Energy gap
- La5Cu6.33O4S7: 2.0 eV
- Mg(ScS2)2: 3.0 eV
- Ba3Zr2S7: 1.28 eV
- MnNb3S6: 0 eV
- TaCuS3: 1.24 eV
- Yb2S3: 2.38 eV